Measured properties

[experimental] InSe (P-6m2, film, 20 nm): Shift of the A2''(1) Raman mode near 198 cm-1 per 1% of biaxial tensile strain in the (0001) plane, over 0 to 0.48% (negative means softening): value = -5.32 cm-1 per % strain
[experimental] C (P63/mmc, nanostructure, 2 layers): Shift of the Raman G (zone-centre in-plane) mode of Bernal bilayer graphene per 1% of equibiaxial in-plane tensile strain (negative = softens under tension), for strains of up to 0.42%: value = -57.2 cm-1 per % strain
[experimental] As (Cmce, film, 15.8 nm): Slope of the B2g Raman mode (about 226 cm-1, zigzag vibration) of black arsenic with uniaxial strain along the armchair direction ([001] in Cmce), fitted on the compressive side, 0 to -0.31%. Positive strain is tensile. The points are scattered and the authors call the shift negligible: value = 0.43 cm-1 per % strain
[experimental] Se (P3121, nanostructure): Decrease (red shift) of the A1 chain-breathing Raman mode (237 cm-1) of trigonal Se per 1% of uniaxial, not biaxial, tensile strain along the c axis (the chains), for strains under 1%; a positive value means the frequency falls under tension: value = 0.56 cm-1 per % strain